Table 3. Bandgap of some solids
Material	E_g (eV)
Tl2SnSe3	1.3
CeIrSn	0
Na4SnS4	3.25
NaSn2As2	0
Pb0.83Sn0.17Se	0.11
Na2SrSnS4	3.12
SnBi2S4	0.54
YbPd2Sn	0
Ca3Rh4Sn13	0
Si0.046Ge0.945Sn0.009	0.7